Take the band gap of lanthanum stannate (La2Sn2O7) to be 4.5 eV. La3Ni4Si4 has a band gap of 0 eV. It is a metal. How wide is the band gap in lanthanum sesquioxide (La2O3)? It's 6.0 eV. With a band gap of approximately 3.9 eV, La3NbO7 is a wide-gap material. Ir3La is a metal, with no band gap. Li2La2Ti3O10 (E_g = 3.64 eV) is a wide-gap material. What is the band gap of LaRh3? It has none, as it is a metal. What is the band gap of lanthanum monotelluride? It has none, as it is a metal. For LaMg3, the band gap is zero. LaIr2Si2 is a metal, with no band gap.